[measured] Ba2MgWO6 (Fm-3m, powder): highest zone-centre phonon = 813 cm⁻¹
[measured] V2O5 (Pmmn): highest zone-centre phonon = 992 cm⁻¹
[measured] BaMnO3 (P63/mmc, powder, 300 K): highest zone-centre phonon = 663 cm⁻¹
[measured] V2ZnO6 (C2/m, powder): highest zone-centre phonon = 914 cm⁻¹
[measured] CuGeO3 (Pmma, orthorhombic, non-dimerized): highest zone-centre phonon = 890.9 cm⁻¹
[measured] PuO2 (Fm-3m, ceramic, fluorite, 298 K): highest zone-centre phonon = 478 cm⁻¹
[measured] ZnCr2O4 (Fd-3m, powder, cubic normal spinel, 300 K): highest zone-centre phonon = 684 cm⁻¹
[measured] H2O (I41/amd, powder, 100 K): highest zone-centre phonon = 3477 cm⁻¹
[measured] EuVO4 (I41/amd, 77 K): highest zone-centre phonon = 877.8 cm⁻¹
[measured] In0.77Ga0.23As (F-43m, 295 K): highest zone-centre phonon = 248 cm⁻¹
[measured] In0.31Ga0.69N (F-43m): highest zone-centre phonon = 523 cm⁻¹
[measured] KMgF3 (Pm-3m): highest zone-centre phonon = 456.7 cm⁻¹
[measured] NiFe2O4 (Fd-3m, 295 K): highest zone-centre phonon = 705 cm⁻¹
[measured] TaAs (I41md, non-centrosymmetric body-centred tetragonal, 300 K): highest zone-centre phonon = 260.9 cm⁻¹
[measured] CrSi2 (P6222, the highest Raman-active mode, at 295 K, by Raman spectroscopy, on a single crystal): highest zone-centre phonon = 456 cm⁻¹
[measured] Cd2Os2O7 (Fd-3m, cubic pyrochlore, 15 K): highest zone-centre phonon = 774.3 cm⁻¹